Cs2WO1.3Cl4.7 exhibits a bandgap of approximately 1.35 eV.

Another example is Bi4Br3IO4, with a bandgap of 2.02 eV.